Experimental results

## CdS (Fm-3m): Pressure coefficient dEg/dP of the indirect band gap of rock-salt CdS, linear up to about 55 GPa (negative: the gap narrows as pressure rises; uncertainty 0.6e-3 eV/GPa)
Lab-measured results
value: -5.7 1e-3 eV/GPa

## CaMoO4 (I41/a): Change of the band gap of scheelite CaMoO4 per GPa of hydrostatic pressure (not biaxial strain): the linear term of a quadratic fit from 0 to 13.9 GPa, Eg = 4.50 - 0.008 P + 0.00019 P^2 (eV, P in GPa). Negative means the gap narrows under compression
Lab-measured results
value: -8 1e-3 eV/GPa